Reported measurements

| compound | value [A^3 per formula unit], experimental |
|---|---|
| CdO (Fm-3m, 295 K): Volume per formula unit of CsCl-type (B2, Pm-3m) CdO, extrapolated to zero pressure from diffraction data at 102-176 GPa; smaller than the 26.05 A^3 of rocksalt CdO, also compressed without a pressure medium | 23.31 |